The conduction band of SrCdSnSe4 lies 1.54 eV above its valence band. CdTe is known to have a band gap of about 1.48 eV. With a band gap of 0.84 eV, CdO is a semiconductor. CdCl2 (Eg = 6.4 eV) is an insulator. The band gap of CdLa2O2Se2 is around 3.3 eV. CdFe2O4 has a band gap of 2.3 eV.